Laboratory data

[measured] Nb3Os (Pm-3n): Measured concentration of Os-on-Nb antisites in stoichiometric A15 Nb3Os (Nb75Os25): percentage of the 14-coordinated Nb chain sites occupied by Os, the other 98% holding Nb (balanced by 7% Nb on the 12-coordinated Os sites). This is a site occupancy, not a formation energy: value = 2 % of Nb sites